Band gap
- KSbS₂: 1.67 eV
- K₂CdSnS₄: 2.2 eV
- K₃WO₃F₃: 4.3 eV
- K₂ZnSe₂: 3.4 eV
- K₆Sb₁₂O₁₈(SbS₃)₂: 2.25 eV
- KHgSbSe₃: 1.85 eV
- KBi₃S₅: 1.26 eV
- chlorate of potash: 8.0 eV
- K2Mg0.5Zn2.5Se4: 3.06 eV
- K₇NbAs₄: 1.8 eV